CeCuAl3 is a metallic conductor, and has no bandgap.

For cerium monosilicide, the bandgap is zero.